Q: What unit cell has been measured for H12C5N2O3 (P2/c, 100 K)?
A: 8.53 Å³ per atom.

Q: What unit cell has been measured for C24H19 (P-1, 173 K)?
A: 9.86 Å³ per atom.

Task: give the experimental result for BiOI (P4/nmm, powder).
Answer: unit cell c = 9.153 Å

Task: give the experimental result for Na3SmBr6 (R-3).
Answer: unit cell a = 7.408 Å, c = 19.989 Å

Task: give the experimental result for BaPt2Bi2 (P21/m, monoclinic BaAu2Sb2-type, 200 K).
Answer: unit cell a = 4.957 Å, b = 4.822 Å, c = 10.61 Å

Q: What unit cell has been measured for Ge0.2Sn0.8Bi2Te4 (R-3m, 300 K)?
A: a = 4.389 Å, c = 41.462 Å.

Q: What unit cell has been measured for La7Rh3 (P63mc, polycrystal, 295 K)?
A: a = 10.203 Å, c = 6.505 Å.

Task: give the experimental result for Ga2P3H3O9 (P63/m).
Answer: unit cell a = 7.914 Å, c = 7.241 Å, 11.55 Å³ per atom

Task: give the experimental result for CsAlSiO4 (Pna21).
Answer: unit cell a = 8.875 Å, b = 9.414 Å, c = 5.435 Å, 16.22 Å³ per atom

Q: What unit cell has been measured for CuP2H8CN2O5 (C2/c, 15 K)?
A: 9.72 Å³ per atom.

Task: give the experimental result for Rb3B7O12 (P-1).
Answer: unit cell 13.04 Å³ per atom

Q: What unit cell has been measured for CsH2PO4 (P21/m, powder, monoclinic, paraelectric room-temperature phase, 300 K)?
A: a = 7.907 Å, b = 6.388 Å, c = 4.888 Å.